Measured properties

Zn(IO3)2 (P21, powder, optical absorption edge) was studied experimentally, and its band gap equals 3.9 eV.